Some typical values of the band gap are 1.2 eV for BiMn2O5, 0 eV for Bi2Pd, 0.89 eV for BiCuOS0.5Se0.5 and 0.2 eV for PbBi4Te7.